TmVO4 has a wider bandgap (3.7 eV) than Bi4O5I2 (2.18 eV). The bandgap in SrCaTa2(NO2)2 amounts to about 2.35 eV. CoTa2O6 has a 3.22 eV bandgap.